Experimental results

formula	Curie-Weiss temperature (experimental) [K]
Ce2RhIn8 (P4/mmm, along c, fitted above 100 K, from the magnetic susceptibility, on a single crystal)	-8
EuIrAl4Si2 (P4/mmm, in the basal plane, from the magnetic susceptibility, on a single crystal, for Eu)	3
GaGdMg (P-62m, from data above 50 K, by a Curie–Weiss fit)	-124
CePd2Ge2 (I4/mmm, along a, for a field along a, from the high-temperature magnetic susceptibility, on a single crystal)	-47
TbPtIn (P-62m, in the basal plane, from the magnetic susceptibility, on a single crystal)	38
Au3Bi4Ce3 (I-43d, give or take 1, from the magnetic susceptibility, on a single crystal)	-6
EuIrSi3 (I4mm, from the magnetic susceptibility, on a polycrystal, for Eu)	-17
Ba3Fe3O14Si2Ta (P321, from the magnetic susceptibility)	-160
EuAgAs (P63/mmc, roughly, along c, from the magnetic susceptibility, on a single crystal)	8.7
NiGa2S4 (P-3m1, from the magnetic susceptibility)	-80
CoRh2O4 (Fd-3m, from the magnetic susceptibility, on a polycrystal, for Co)	-36
PrRh3B (Pm-3m, from the magnetic susceptibility, on a polycrystal)	-7
MnCl2 (R-3m, by magnetisation measurements)	-3.3